Mn₂B
Band gap: 0 eV

MnS₂
Band gap: 2.0 eV

Mn₂Au
Band gap: 0 eV

Ni₃Mn
Band gap: 0 eV

Mn₂V₂O₇
Band gap: 1.75 eV

Mn₃Sn
Band gap: 0 eV